Q: What bulk modulus has been measured for MnAlCu2 (Fm-3m, 300 K)?
A: 109.9 GPa.

Q: What bulk modulus has been measured for PdTe2 (P-3m1, powder, trigonal layered CdI2-type, 300 K)?
A: 59 GPa.

Q: What bulk modulus has been measured for Ca(HO)2 (P-3m1)?
A: 32.2 GPa.

Task: give the experimental result for MgCO3 (R-3c, powder, calcite-type rhombohedral, 300 K).
Answer: bulk modulus 108 GPa